Re3Si5Y2 is a metallic conductor, and has no band gap. How wide is the band gap in Sr3SiO? It's about 0.84 eV. Li2CdSiS4 is known to have a band gap of around 3.76 eV. YSi3Ni is a metal, with no band gap.